Ce2Zn17 is a metal ($E_g$ = 0 eV).

The valence and conduction bands of Cu2ZnGeS4 (orthorhombic) are separated by 2.1 eV.

CsZnGdTe3 is a semiconductor. Its band gap is approximately 2.12 eV.

Take the band gap of Eu(ZnAs)2 to be around 1.12 eV.

Ag5Zn8 is a metal ($E_g$ = 0 eV).

The conduction band of Zn5In2S8 lies 2.84 eV above its valence band.